ZrS1.5Se0.5 (P-3m1, (001) face) | measured | ionisation energy 6.74 eV
CsPbBr3 (Pnma, film, perovskite) | measured | ionisation energy 5.5 eV
ZrS2 (P-3m1, (001) face) | measured | ionisation energy 6.9 eV
Cs2AgBiCl6 (Fm-3m, film) | measured | ionisation energy 6 eV